Reported measurements

When Ag2SbH9C2S3N2 (Pc, 293 K) is measured, the unit cell is 12.6 Å³ per atom.

When ScCo2 (Fd-3m) is measured, the unit cell is a = 6.89 Å, 13.6 Å³ per atom.

When C8H8O4 (P21/c, 120 K) is measured, the unit cell is b = 27.9 Å.

When CuBiSCl2 (Cmcm) is measured, the unit cell is a = 3.97 Å, b = 12.79 Å, c = 8.6 Å, 21.8 Å³ per atom.

When TiFe1.33Sb (F-43m, ceramic, Heusler phase with partly filled 4d site, 300 K) is measured, the unit cell is a = 5.96 Å.

When TiS (P63/mmc) is measured, the unit cell is a = 3.3 Å, c = 6.38 Å.

When In5S5Cl (P21/m) is measured, the unit cell is a = 8.93 Å, b = 3.91 Å, c = 14.95 Å.

Researchers measured GdOs2PC (Cmcm) and found that its unit cell is a = 3.83 Å.

When UIrGe (Pnma, orthorhombic TiNiSi-type) is measured, the unit cell is a = 6.87 Å, b = 4.3 Å, c = 7.58 Å.

Researchers measured Sc6TeO12 (R-3, powder, rhombohedral, 298 K) and found that its unit cell is a = 9.24 Å, c = 8.73 Å.

Researchers measured NaH5C2S2O3 (Pbca, 173 K) and found that its unit cell is a = 6.15 Å, b = 8.27 Å, c = 24.3 Å, 11.9 Å³ per atom.

Researchers measured UMoC2 (Pnma) and found that its unit cell is a = 5.62 Å, b = 3.25 Å, c = 10.98 Å.

When SmZn2 (Imma) is measured, the unit cell is a = 4.55 Å, b = 7.3 Å, c = 7.59 Å, 21.0 Å³ per atom.

When LiAlSiH2O5 (Pna21) is measured, the unit cell is a = 10.31 Å, b = 8.19 Å, c = 4.99 Å, 10.5 Å³ per atom.

When PrCuS2 (P21/c) is measured, the unit cell is a = 6.56 Å, b = 7.22 Å, c = 6.87 Å.

Researchers measured AlCuCl4 (Pna21, 293 K) and found that its unit cell is a = 12.84 Å, b = 7.65 Å, c = 6.13 Å, 25.1 Å³ per atom.

Researchers measured Pd0.99Te0.40Bi0.61 (P63/mmc) and found that its unit cell is a = 4.2 Å, c = 5.68 Å.

When K2ReBr6 (Fm-3m) is measured, the unit cell is a = 10.45 Å, 31.7 Å³ per atom.

Researchers measured Mg1.28Ni0.72SiO4 (Pnma, 295 K) and found that its unit cell is a = 10.19 Å.

Researchers measured NdMgPt (P-62m) and found that its unit cell is a = 7.49 Å, c = 4.12 Å, 22.2 Å³ per atom.

When Ti4O7 (P-1) is measured, the unit cell is 10.6 Å³ per atom.

When MnSnF6 (R-3) is measured, the unit cell is a = 5.41 Å, c = 14.14 Å, 14.9 Å³ per atom.

Researchers measured Ag2BiO3 (Pc) and found that its unit cell is 15.0 Å³ per atom.

Researchers measured Hg2Ni2F6O (Fd-3m) and found that its unit cell is a = 10.33 Å.

When Ba8B5N10F (P-1) is measured, the unit cell is 19.2 Å³ per atom.

When LiCrTe2 (P-3m1, 1.8 K) is measured, the unit cell is a = 3.97 Å, c = 6.55 Å.

When RbTh2Mn4P4N2 (I4/mmm, powder, 300 K) is measured, the unit cell is a = 4.01 Å, c = 31.21 Å.

Researchers measured Ho6FeBi2 (P-62m) and found that its unit cell is a = 8.21 Å, c = 4.16 Å, 27.0 Å³ per atom.

Researchers measured BaEr2ZnO5 (Pnma) and found that its unit cell is a = 12.3 Å, b = 5.69 Å, c = 7.05 Å, 13.7 Å³ per atom.

When VIr (P4/mmm) is measured, the unit cell is a = 2.77 Å, c = 3.65 Å, 14.0 Å³ per atom.

When Rh (Fm-3m, powder) is measured, the unit cell is a = 3.8 Å.

When Li4.85Ga4.15 (P-3m1) is measured, the unit cell is a = 4.38 Å, c = 8.26 Å.